C16H8Br4Cl4GaS4Se8 (Ibam, 293 K) | experimental | unit cell a = 7.205 Å, b = 35.506 Å, c = 13.063 Å
Rb2CuH12S2O14 (P21/c, 298 K) | experimental | unit cell 11.08 Å³ per atom
CuH10C4IN2 (C2/m, 150 K) | experimental | unit cell 10.12 Å³ per atom
CaSi2Au2 (I4/mmm) | experimental | unit cell a = 4.32 Å, c = 10.02 Å, 18.70 Å³ per atom
Ca2La8(SiO4)6O2 (P63/m, powder, hexagonal oxyapatite, 295 K) | experimental | unit cell a = 9.656 Å, c = 7.153 Å
Ta2H0.94 (C222, 298 K) | experimental | unit cell a = 3.404 Å
Li3TaO4 (C2/c) | experimental | unit cell a = 8.508 Å, b = 8.516 Å, c = 9.338 Å
Ca3Al2Si3O12 (Ia-3d, 298 K) | experimental | unit cell a = 11.85 Å, 10.40 Å³ per atom
IrTe2 (P-3m1, powder) | experimental | unit cell a = 3.928 Å, c = 5.405 Å
PrTiGe (P4/nmm) | experimental | unit cell a = 4.117 Å, c = 7.872 Å, 22.24 Å³ per atom
SnH12C2I4N6 (P-1, 100 K) | experimental | unit cell 15.43 Å³ per atom
Co0.3Ni0.4Rh0.3Zr2 (I4/mcm) | experimental | unit cell a = 6.458 Å, c = 5.414 Å
CdSeCH4N (Pbca, powder) | experimental | unit cell a = 7.095 Å, b = 6.795 Å, c = 16.721 Å
NaCdAs (Pnma) | experimental | unit cell a = 7.576 Å, b = 4.471 Å, c = 8.044 Å, 22.71 Å³ per atom
Nb4O5 (P42/nmc) | experimental | unit cell a = 6.651 Å, c = 4.814 Å, 11.83 Å³ per atom
NdInCu2 (Fm-3m) | experimental | unit cell a = 6.746 Å, 19.19 Å³ per atom
CdGeAs2 (I-42d, 298 K) | experimental | unit cell a = 5.943 Å, c = 11.216 Å
LiScSi2O6 (C2/c, powder, 295 K) | experimental | unit cell a = 9.805 Å, b = 8.949 Å, c = 5.358 Å
KGdS2 (R-3m, 293 K) | experimental | unit cell a = 4.077 Å, c = 21.917 Å, 26.29 Å³ per atom
TeWNCl4F5 (P-1) | experimental | unit cell 20.86 Å³ per atom
YNiGa3Ge (I4/mmm) | experimental | unit cell a = 4.175 Å, c = 23.71 Å
C6H6B2F2O4 (P-1, 100 K) | experimental | unit cell a = 4.984 Å, b = 5.257 Å, c = 7.423 Å
Er2Si2O7 (C2/m, 296.15 K) | experimental | unit cell a = 6.854 Å, b = 8.951 Å, c = 4.717 Å
Sr2MnGe2O7 (P-421m, powder, 295 K) | experimental | unit cell a = 8.287 Å, c = 5.319 Å